How wide is the band gap in Tl3SbS3? It's 1.8 eV. Copper tungsten sulfide (Cu2WS4) has a wider band gap (2.1 eV) than RuS1.92 (1.29 eV). The accepted value for the band gap of Ba3Sc2Cu2S2O5 is 3.27 eV.